Measured properties

## Cd0.79Mn0.21Te (F-43m): temperature coefficient of the band gap
Measured results
value: -5.73 1e-4 eV/K

## Cd0.96Mn0.04Te (F-43m): temperature coefficient of the band gap
Measured results
value: -4.32 1e-4 eV/K